Table 3. Energy gap of some solids
Material	E_g (eV)
ErCrO3	3.28
Cr3Ru	0
HgCr2S4	1.4
CrO3	2.0
TmCrO3	3.29
Cr2O3	3.4